compound & method & value [1e-3 1/GPa] \\
\hline
Al2SiO5 (P-1): Linear compressibility of the mean Al-O bond length in kyanite's Al3 octahedron, 0 to 4.56 GPa (positive means shortening under pressure) & experiment & 1.49 \\
Ga2O3 (C2/m): Linear compressibility of the b axis (3.04 A, C2/m) of bulk beta-Ga2O3: fractional shortening per GPa of hydrostatic pressure (positive = the axis shrinks) & experiment & 1.45 \\